The conduction band of Cs4GeP4Se12 lies 2.0 eV above its valence band.

Take the bandgap of Cu2.06Zn1.02Ge0.57Si0.41Se4 to be around 1.54 eV.

The bandgap is 2.58 eV in Ba3SiSe5, against 1.7 eV in Cs4HgSe4HO0.5.

ScV0.2P0.8O4 is characterized by a bandgap of approximately 4.18 eV.

Ba3Sc2Ag2Se2O5 is known to have a bandgap of 2.58 eV.